Take the band gap of Rb2SnBr5.5I0.5 to be 2.29 eV. The accepted value for the band gap of ScBr₃ is about 3.5 eV. It takes approximately 0.22 eV to lift an electron across the band gap of BiBr. Consider AgBr0.75I0.25, which has a band gap of approximately 2.45 eV. For Hg₂TeBr₃, the band gap is 2.03 eV. Take the band gap of SbSeBr to be around 1.84 eV.